Reported measurements

[experimental] NbO (Pm-3m, vacancy-ordered rocksalt (Nb3O3)): unit cell = a = 4.21 Å
[experimental] Sr2GeN2 (P42/mbc): unit cell = a = 11.773 Å, c = 5.409 Å, 18.74 Å³ per atom
[experimental] CdC2N4H8S2Cl2 (Pmn21, 293 K): unit cell = a = 13.11 Å, b = 5.813 Å, c = 6.482 Å, 13.00 Å³ per atom
[experimental] Nd4Se3O4 (Amm2): unit cell = c = 12.825 Å
[experimental] EuCdGeSe4 (Ama2, 293 K): unit cell = a = 10.752 Å, b = 10.627 Å, c = 6.674 Å
[experimental] KErO2 (R-3m): unit cell = a = 3.43 Å, c = 18.58 Å, 15.78 Å³ per atom
[experimental] RbSm2Ag3Se5 (Cmcm): unit cell = a = 4.322 Å, b = 15.229 Å, c = 17.42 Å, 26.06 Å³ per atom
[experimental] MnBi2Se4 (C2/m, powder): unit cell = a = 13.319 Å, b = 4.07 Å, c = 15.179 Å